The valence and conduction bands of CsTl0.9Cl3 are separated by 2.5 eV.

For TlErP2Se6, E_g = 2.13 eV.

Tl4PbTe3 exhibits a band gap of around 0.19 eV.

The band gap of ThTl3 is 0 eV, as it is metallic.

Tl3SbS3 (E_g = 1.8 eV) is a semiconductor.

Take the band gap of TlSbS2 to be about 1.56 eV.